| Material | Band gap (eV) |
|---|---|
| CdSc₂S₄ | 2.3 |
| TaS₃ | 0.14 |
| Na₆ZnS₄ | 3.47 |
| K₁₀Zn₄Ge₄S₁₇ | 3.34 |